$E_g$(Mn2Ga2S5) = 1.58 eV.

The band gap of Zn0.07Cd0.93S is 2.5 eV.

The band gap of CsBa2GeS4Cl is about 3.33 eV.

Consider CdLa2S4, which has a band gap of 2.6 eV.